The band gap is 0.2 eV for palladium(II) selenide, 0 eV for Pd2SnU2, 1.96 eV for Pb2Pd(SeO3)2Cl2 and 0 eV for CuPd.